Bismuth tetratitanate (Bi₂Ti₄O₁₁) is a wide-gap material whose band gap is 3.24 eV. C₅H₆ClN₃O₂ has a wider band gap (2.87 eV) than ferric titanate (Fe₂TiO₅) (2.2 eV). The valence and conduction bands of barium molybdate are separated by about 4.43 eV. BaY₂NiO₅ is known to have a band gap of about 2.3 eV. Cs₂Nb₄O₁₁ (E_g = 3.7 eV) is a wide-gap material.